The band gap is 1.38 eV for Ag₂HgSnS₄, 3.26 eV for RbGaGeS₄, 3.8 eV for CsYSiS₄, 2.04 eV for Tl₆SI₄, 1.36 eV for RbBiS₂, 1.8 eV for Cu₂BaSnSeS₃, 0.97 eV for SnSe0.67S0.3I0.03, 2.42 eV for CdS (wurtzite), 1.41 eV for SnS0.34Se1.66 and 2.5 eV for CdDy₂S₄.